IrSi3Th is a metal, with no gap. The conduction band of iron monosilicide lies 0.06 eV above its valence band. Cd4SiSe6 ($E_g$ = 1.95 eV) is a semiconductor. What is the gap of ZrRhSi? It has none, as it is a metal. Ir3Si5 and Li2SrSiS4 have gaps of 1.2 and 3.94 eV, respectively. LiSi2N3 has a gap of 6.4 eV. The gap of ditantalum silicide is 0 eV, as it is metallic. The accepted value for the gap of Ba1.9Eu0.1MgSi2O7 is about 6.89 eV. Zirconium(IV) silicate (ZrSiO4) is an insulator with a gap of 6.5 eV.